| Crystal | Eg (eV) |
|---|---|
| yttrium(III) nitride (YN) | 1.5 |
| SrLiAl3N4 | 4.7 |
| LaPtBN | 0 |
| lithium magnesium nitride (LiMgN) | 3.3 |
| magnesium nitride (Mg3N2) | 2.8 |
| Sr(ZnN)2 | 1.6 |
| KTaN2 | 2.5 |
| C4H4N6O5 | 2.45 |
| Ga0.999Eu0.001N | 3.39 |
| Sr3.00N0.92O0.060Sb1.00 | 1.15 |